## PbTe (Fm-3m, 80 K): Fraction of trace Sb atoms that sit on Te sites rather than Pb sites in Te-rich p-type PbTe, taken as the share of the Mossbauer spectral area (0.05 +/- 0.02; the other 0.95 is on Pb sites; Sb at most 1e17 cm-3)
Measured results
value: 0.05 fraction of Sb atoms